Band gap
- molybdenum diarsenide: 0 eV
- molybdenum trioxide: 3.0 eV
- molybdenum: 0 eV
- Bi4MoWO12: 2.59 eV
- silver orthomolybdate (Ag2MoO4): 3.38 eV
- NbMo6S8: 0 eV
- Sr2ZnMoO6: 2.7 eV
- MoC0.5: 0 eV
- AlBMo: 0 eV
- magnesium molybdate (MgMoO4): 4.97 eV